Table 1. Bandgap of some solids
Material	Eg (eV)
LaPb3	0
Ba2La2Zn(WO6)2	3.75